Laboratory data

C3H5N5 (P21/c, 298 K) | lab-measured | unit cell 9.01 Å³ per atom
Zr4Pd2N (Fd-3m, powder) | lab-measured | unit cell a = 12.4 Å
C12H6N2O2S (P21/c, 120 K) | lab-measured | unit cell b = 21.125 Å
PrMnO3 (Pnma) | lab-measured | unit cell a = 5.787 Å, b = 7.575 Å, c = 5.545 Å, 12.15 Å³ per atom
Ti(CoO2)2 (Fd-3m) | lab-measured | unit cell a = 8.45 Å
Tm5(GeSb)2 (Cmce) | lab-measured | unit cell a = 14.73 Å, b = 7.788 Å, c = 7.834 Å
ZnCu2SnSe4 (I-4, powder, 300 K) | lab-measured | unit cell a = 5.694 Å, c = 11.353 Å
YbZnSn (P63mc) | lab-measured | unit cell a = 4.647 Å, c = 7.477 Å
TbSi2Ag2 (I4/mmm) | lab-measured | unit cell a = 4.13 Å, c = 10.722 Å, 18.29 Å³ per atom
Am2P3O10 (C2/c, 100 K) | lab-measured | unit cell 15.38 Å³ per atom
Ti0.5Zr0.5O2 (Pbcn, alpha-PbO2 type, orthorhombic, 300 K) | lab-measured | unit cell a = 4.82 Å, b = 5.493 Å, c = 5.054 Å
U5Re3C8 (P4/mbm) | lab-measured | unit cell a = 11.313 Å, c = 3.303 Å, 13.21 Å³ per atom
NiAsS (P213) | lab-measured | unit cell a = 5.689 Å
SrMo3P2O14 (P21/m) | lab-measured | unit cell 13.07 Å³ per atom
Pr3ReO7 (Cmcm) | lab-measured | unit cell a = 10.941 Å, b = 7.457 Å, c = 7.599 Å, 14.09 Å³ per atom
ZrNi2Sn (Fm-3m) | lab-measured | unit cell a = 6.266 Å, 15.38 Å³ per atom
LaYbS3 (Pnma, 193 K) | lab-measured | unit cell a = 16.41 Å, b = 3.985 Å, c = 21.202 Å
AgH4C2S2N3 (P21/c, 100 K) | lab-measured | unit cell 12.92 Å³ per atom
C26H31Si (P-1, 296 K) | lab-measured | unit cell 9.86 Å³ per atom
C8H7CoN3OS2 (P-1, 298 K) | lab-measured | unit cell 12.69 Å³ per atom
C6H9N3O2 (P212121, 298 K) | lab-measured | unit cell a = 5.159 Å, b = 7.337 Å, c = 18.782 Å
ErGa2 (P6/mmm) | lab-measured | unit cell a = 4.23 Å, c = 4 Å, 20.66 Å³ per atom
S (P2/c) | lab-measured | unit cell 26.34 Å³ per atom
Mg(BH4)2 (P42nm, powder) | lab-measured | unit cell a = 5.44 Å, c = 6.15 Å